- LaB2Pt2C (I4/mmm): unit cell (experimental) a = 3.868 Å